| Crystal | Band-gap energy (eV) |
|---|---|
| La2Se3 | 2.3 |
| La2MoO6 | 3.65 |